YCuTe2 is characterized by a band gap of 0.6 eV. For KCuLa2S6, E_g = 2.4 eV. CuHgSCl has a 1.52 eV band gap. Cu2ZnSnS0.92Se3.08 is a semiconductor. Its band gap is 1.19 eV. It takes approximately 3.2 eV to lift an electron across the band gap of BaCuSF. For Sr2InO3CuS, E_g = 2.29 eV.